The band gap is 1.87 eV in Nd4Se3O4, against 1.8 eV in MgSrSnSe4.

K2Ag2SnSe4 possesses a band gap of approximately 1.8 eV.

NdSe is metallic, so its band gap is 0 eV.